| Compound | Band gap (eV) |
|---|---|
| K4Ce2Ta10O30 | 2.3 |
| KInSnS4 | 2.3 |
| K(NiSe)2 | 0 |
| KAg2PS4 | 2.92 |